Table 1. Energy gap of some solids
Material	$E_g$ (eV)
BaSr₂Sc₂Cu₂S₂O₅	3.21
yttrium iridate	0.4